Rb3Sb possesses a band gap of 1.0 eV. Rb2SnCl6 has a wider band gap (4.42 eV) than RbPb2Nb3O10 (2.6 eV). $E_g$(RbBe2BO3F2) = 8.18 eV. How wide is the band gap in RbCuTeS3? It's 1.95 eV. RbAu(IO3)4 exhibits a band gap of 2.5 eV. For RbFe2As2, the band gap is zero. Rb2Ba(MoO4)2 is known to have a band gap of 4.4 eV. RbSn2Br5 ($E_g$ = 3.08 eV) is a wide-gap material. RbSnAsS5 possesses a band gap of about 2.07 eV.